Measured properties

Researchers measured BaNd2ZnO5 (I4/mcm, at 0.75 K, by neutron diffraction, on a powder) and found that its direction of the moments is in the basal plane.
When MnTe2 (Pa-3, in a noncoplanar pattern) is measured, the direction of the moments is along the ⟨111⟩ body diagonals.
When UCoGa (P-62m, of the U moments, at 2 K, for U) is measured, the direction of the moments is along c.
When FeBO3 (R-3c, at room temperature, by neutron diffraction) is measured, the direction of the moments is in the basal plane.
When Ba2FeBiS5 (Pnma, at 2 K, by neutron diffraction, on a powder) is measured, the direction of the moments is along the 12.1 Å axis.
Researchers measured DyAgSb2 (P4/nmm, at 2 K, from the angular dependence of magnetisation, on a single crystal) and found that its direction of the moments is along [110].
Researchers measured HoIr2Si2 (I4/mmm, of the Ho moments, at 2 K, from magnetisation and susceptibility, on a single crystal, for Ho) and found that its direction of the moments is along c.
When N2SU2 (P-3m1, at 4 K, by neutron diffraction) is measured, the direction of the moments is along c.
When BaMnO3 (P63cm, at 1.7 K, by neutron diffraction, on a powder) is measured, the direction of the moments is in the basal plane.
Researchers measured KNiF3 (Pm-3m) and found that its direction of the moments is along [100].
When Co2B (I4/mcm, below a spin reorientation at 72 K, at a low temperature, from magnetisation curves, on a single crystal) is measured, the direction of the moments is along c.
Researchers measured TmAgGe (P-62m, by magnetisation, on a single crystal) and found that its direction of the moments is in the basal plane.
When BaMo(PO4)2 (C2/m, at 1.5 K, by neutron diffraction, on a powder) is measured, the direction of the moments is perpendicular to the 5.28 Å axis, about 35° from the 7.82 Å axis.
When Co4Nb2O9 (P-3c1, at 5 K, by neutron diffraction, on a single crystal) is measured, the direction of the moments is in the basal plane.
Researchers measured LiMnO2 (Pmmn, at 11 K, by neutron diffraction, on a powder) and found that its direction of the moments is along the 4.6 Å axis.
When YTiO3 (Pnma, at 5 K, by SQUID magnetometry, on a single crystal) is measured, the direction of the moments is along the 7.6 Å axis.
Researchers measured Sr2Mn2O5 (Pbam, at 20 K, by neutron diffraction, on a powder) and found that its direction of the moments is along the 10.8 Å axis.
Researchers measured Sc(MnSn)6 (P6/mmm, at 2 K, by neutron diffraction) and found that its direction of the moments is in the basal plane.
When BiMn2O5 (Pbam, by magnetic susceptibility, on a single crystal) is measured, the direction of the moments is nearly along the 7.5 Å axis.
When TbP (Fm-3m, at a low temperature, by neutron diffraction) is measured, the direction of the moments is along [111].
Researchers measured RbCo2Se2 (I4/mmm, by neutron diffraction, on a single crystal) and found that its direction of the moments is along a.
When HoSi2Ru2 (I4/mmm, of the Ho moments, at 3 K, by neutron diffraction, on a single crystal, for Ho) is measured, the direction of the moments is along c.
Researchers measured FeI2 (P-3m1) and found that its direction of the moments is along c.
Researchers measured CoCl2 (R-3m, by neutron diffraction) and found that its direction of the moments is in the basal plane, along [210].
Researchers measured UTeO (P4/nmm, at 5 K, by neutron diffraction, on coaligned single crystals) and found that its direction of the moments is along c.
Researchers measured HoCr2Si2 (I4/mmm, of the Cr moments, by neutron diffraction, for Cr) and found that its direction of the moments is along c.
Researchers measured Er2BaNiO5 (Immm, by neutron diffraction) and found that its direction of the moments is along the 3.7 Å axis.
Researchers measured TbNi2B2C (I4/mmm, of the Tb moments, at 1.7 K, by neutron diffraction, on a powder, for Tb) and found that its direction of the moments is along a.
Researchers measured SmRh6Ge4 (P-6m2, at 0.4 K, from magnetisation curves, on a single crystal) and found that its direction of the moments is in the basal plane.
When NiCl2 (R-3m, by Mössbauer spectroscopy) is measured, the direction of the moments is along [210].
When MnPS3 (C2/m, at 1.8 K, by magnetometry, on a single crystal) is measured, the direction of the moments is roughly normal to the layers.
When ZnCr2O4 (Fd-3m, in a non-collinear order in the tetragonal phase's basal plane, at a low temperature, by neutron diffraction, on a powder) is measured, the direction of the moments is along [110] and [1-10].